Table 4. Band gap of some solids
Material	$E_g$ (eV)
Y3GaO6	5.49
YNbO4	4.4
Y3Al5O12	6.5
NaBrO3	4.85
Al23O27N5	6.2
PbSeO4	4.3
K0.3MoO3	0.15
CuBi2O4	1.75
Cd2Re2O7	0
Ba2La2Zn(WO6)2	3.75